Ge0.969Ga0.026Mo0.005O2 is a wide-gap material. Its band gap is about 4.6 eV. Another example is praseodymium ruthenate (Pr₂Ru₂O₇), with a band gap of about 0.25 eV.